K0.5Bi0.5TiO3 is characterized by a bandgap of 3.01 eV. SiH0.8O0.1Cl0.1 has a bandgap of around 2.53 eV. For copper niobate (CuNb2O6), the bandgap is about 1.9 eV. With a bandgap of 4.13 eV, neodymium indium oxide (NdInO3) is a wide-gap material. Ba3Sc1.5In0.5O5Cu2S2 exhibits a bandgap of 2.8 eV. NiMoO4 (C2/m) and Pb2Ge(SeO3)4 have bandgaps of 2.2 and 4.1 eV, respectively. NH4H2PO4 exhibits a bandgap of 6.8 eV. For lead(II,IV) oxide, the bandgap is about 2.14 eV. Another example is Ti0.995V0.005O2, with a bandgap of about 3.21 eV.